Measured properties

compound	value (measured) [A]
Se (P3121, powder): Se-Se distance between adjacent chains in crystalline selenium containing 3.2 at.% sulfur (SSe30); the absolute distance, not a change from pure Se	3.47
MnPd3 (I4/mmm, powder, 70 K): Lattice constant a of MnPd3 in its collinear antiferromagnetic state at 70 K	3.8934
Li2O (Fm-3m, powder, 295 K): Cubic lattice constant of antifluorite Li2O compressed to about 50 GPa at room temperature (the fitted zero-pressure volume is 24.24 Å3 per formula unit)	4.126
Ba2N (R-3m, powder, 295 K): Lattice constant a (hexagonal axes) of R-3m Ba2N under a pressure of 1.0 GPa at room temperature (the value itself, not a change)	3.9908